Reported measurements

composition	value (experimental) [at.% Rh]
Al2Ru (Fddd): Solid solubility limit of Rh in Al2Ru: the highest Rh content, as a percentage of all atoms, that the Al2Ru phase takes up in Al-Rh-Ru isothermal sections determined between 700 and 1100 degC	8